The accepted value for the bandgap of InCuSeS is about 1.2 eV. The bandgap is 1.19 eV in Cu2ZnSnS0.92Se3.08, against 0.27 eV in Ta2NiS5. Ba4Ge3S9Cl2's bandgap is 2.91 eV.